Laboratory data

composition	saturation moment per atom (measured) [μB]
PuSb (Fm-3m)	0.335
ErNi4B (P6/mmm, polycrystal)	1.283
TbPd2P2 (I4/mmm, 2 K)	1.8
Y2VMoO7 (Fd-3m, polycrystal, 2 K)	0.2055
EuCd2Sb2 (P-3m1, trigonal, 2 K)	1.4
Fe4MnSiB2 (I4/mcm, tetragonal Cr5B3 type, 5 K)	1.065
CrFeCoGe (Fm-3m)	0.695
YFe3 (R-3m)	1.31
Co1.9Mn1.1Ga (F-43m, 5 K)	0.9675
Rh2Mn1.1Sb0.9 (I4/mmm)	0.8798
Lu2Co17 (P63/mmc)	1.453
PrRu2Si2 (I4/mmm)	0.54
EuTiO3 (I4/mcm, powder, 1.3 K)	1.386
Fe0.3Ni0.7 (Fm-3m)	1.26
CoS1.8Se0.2 (Pa-3, 4.2 K)	0.2933
Zn(CrS2)2 (Fd-3m, 1.5 K)	0.8571